How wide is the forbidden gap in GaInP2? It's around 1.9 eV. The valence and conduction bands of In0.821Ga0.179As are separated by about 0.54 eV. The forbidden gap of Al0.08In1.92Se3 is around 1.8 eV. It takes approximately 0.64 eV to lift an electron across the forbidden gap of Ca5In2Sb6.